The band gap is 2.32 eV for Ag2CdGeS4, 1.43 eV for AgMnO2, 2.4 eV for CsAgTeS3, 0.76 eV for Ag6Ge10P12, 1.83 eV for Ag2BaSiSe4 and 1.7 eV for AgGaSnSe4.